CeErS3 is characterized by a band gap of 1.3 eV. Bi2Te1.584S1.416 (E_g = 0.2 eV) is a narrow-gap material.